Ag3VO4 (C2/c, film) | lab-measured | highest zone-centre phonon 830 cm⁻¹